Measured properties

formula & method & value [K] \\
\hline
CuGeO3 (Pmma): Onset temperature of short-range spin-Peierls order (dimerization of the Cu chains) in CuGeO3 with 3.2% of the Cu replaced by Mg, against 13.3 K for long-range order undoped & experiment & 8 \\
Pt (Fm-3m): Spin-glass freezing temperature (low-field susceptibility maximum) of disordered fcc Pt with 3 at.% Mn & experiment & 2.5 \\
Pr(MnSi)2 (I4/mmm): Néel temperature (paramagnetic to antiferromagnetic order of the Mn sublattice on cooling) of the end member PrMn2Ge2, with all of the Si replaced by Ge (x = 1); up from 365 K in PrMn2Si2 & experiment & 415 \\
CrGaCo2 (Fm-3m, polycrystal): Ferromagnetic Curie temperature with all the Cr of L21 Co2CrGa replaced by Fe, i.e. Co2FeGa (up from 495 K without Fe) & experiment & 1093 \\
Gd2O3 (C2/m): Temperature at which monoclinic B-type Gd2O3 (C2/m) turns into hexagonal A-type (P-3m1) at ambient pressure, the hexagonal phase being the stable one above it & experiment & 2403 \\
Ti2CuS4 (Fd-3m): Ferromagnetic Curie temperature of spinel CuCr1.5Ti0.5S4 (75% of the Ti in CuTi2S4 replaced by Cr) & experiment & 233 \\
Te2Mo (P21/m): Temperature at which the stacking transition into monoclinic 1T' (from the intermediate pseudo-orthorhombic Td* phase) begins on warming, in MoTe2 with about 9% of the Mo replaced by W & experiment & 305 \\
Mn(BiTe2)2 (R-3m): Neel temperature (A-type antiferromagnetic order) of MnBi2Te4 with 20% of the Mn replaced by Pb, down from 23.0 K in the undoped crystal & experiment & 18 \\
LaMnO3 (Pnma, polycrystal): Ferromagnetic Curie temperature with 15% of Mn replaced by Ni; undoped LaMnO3 in the same study orders as an A-type antiferromagnet at 134 K & experiment & 157 \\
AlFeCo2 (Fm-3m, polycrystal): Ferromagnetic Curie temperature of Co1.5FeTi0.5Al, that is Co2FeAl with 25% of its Co replaced by Ti (lowered from above 1200 K in the undoped alloy of the same study) & experiment & 731 \\
MnPt3 (Pm-3m): Curie temperature of bulk chemically ordered MnPt3: the Mn spins order parallel (ferromagnetic ground state) below about 390 K & experiment & 390 \\
CrGeTe3 (R-3, film, 3 layers): Ferromagnetic transition temperature of a three-layer sheet in a 0.075 T perpendicular field, against about 68 K in the bulk & experiment & 41 \\